Reported measurements

Researchers measured Pu2Pt3Si5 (Ibam, orthorhombic U2Co3Si5-type, calorimetric) and found that its Debye temperature is 286 K.
Researchers measured Co2MnGa (Fm-3m, L21 full Heusler, calorimetric) and found that its Debye temperature is 360 K.